| Compound | E_g (eV) |
|---|---|
| IrSb2 | 0.98 |
| La3Ir4Sn13 | 0 |
| TaIrGe | 1.64 |
| LaIrSi3 | 0 |
| IrSi3Th | 0 |
| CeIr2Si2 | 0 |